UN is a metal (Eg = 0 eV). Consider AgH3C4IN, which has a band gap of 2.92 eV. Zr2.86N3.52O0.48 has a 1.75 eV band gap. Nb2N is a metal (Eg = 0 eV). BN (hexagonal) possesses a band gap of 5.96 eV. CaMg2N2 is characterized by a band gap of about 3.2 eV.